Values from experiment

| compound | value [at.% Zr], experimental |
|---|---|
| Y (P63/mmc, polycrystal): Terminal solid solubility limit of Zr in hcp Y, from a phase-diagram study that placed the eutectic at 1385 °C | 2 |